For CaTe, the band gap is 4.1 eV. Ag2SnTe3 exhibits a band gap of 0.08 eV. The band gap in AuIn5Te8 amounts to around 0.77 eV. Cd0.2995Hg0.7005Te is a narrow-gap material. Its band gap is 0.23 eV. Bi2Te3 is characterized by a band gap of approximately 0.15 eV. BeTe exhibits a band gap of 2.8 eV. NaScTe2 is a semiconductor with a band gap of 1.2 eV. Sr2CdTeO6 has a wider band gap (3.8 eV) than TmTe (0.3 eV). The band gap of Sr2Ni0.6Zn0.4TeO6 is 3.8 eV.